## BaSnO3 (Pm-3m, film, 5 K): Saturated magnetic moment per Ru atom at 5 K, with 3% of the Sn in BaSnO3 replaced by Ru (paramagnetic low-spin Ru4+ saturated by the applied field; no magnetic order down to 5 K)
Measured results
value: 1.6 muB per Ru atom